Ti4MnBi2 has a band gap of 0 eV. It is a metal.

With a band gap of approximately 2.62 eV, TbV2BiO8 is a semiconductor.

Bi2InTaO7 is a semiconductor. Its band gap is 2.81 eV.

GdV2BiO8's band gap is 2.6 eV.